Table 3. Band gap of some solids
Material	E_g (eV)
PrV2Al20	0
yttrium vanadate	3.7
sodium tetrathiovanadate (Na3VS4)	2.1
VRe3	0
tetravanadium heptoxide	0.15
Ti0.9375V0.0625O2	2.91